{"formula": "RbCdN3O6 (R3)", "source": "measured", "unit cell": "a = 7.629 Å, c = 9.236 Å, 14.11 Å³ per atom"}
{"formula": "Nd2Re3Si5 (P4/mnc)", "source": "measured", "unit cell": "a = 11 Å, c = 5.652 Å, 17.10 Å³ per atom"}